It takes approximately 4.52 eV to lift an electron across the energy gap of Ba2DySbO6. Take the energy gap of BaIn2O4 to be approximately 2.8 eV. Ba2Cr4GeSe10 possesses an energy gap of 0.64 eV. The valence and conduction bands of Ba3In2O5Cu2S1.5Se0.5 are separated by 1.65 eV.